Cs2TiBr2I4 exhibits a bandgap of about 1.04 eV. What is the bandgap of Ti2Nb? It has none, as it is a metal.